Forbidden gap
- Ni5Zr: 0 eV
- lanthanum pentanickel (LaNi5): 0 eV
- dinickel phosphide: 0 eV
- hafnium nickel tin: 0.49 eV
- YSi3Ni: 0 eV
- LuNi4P2: 0 eV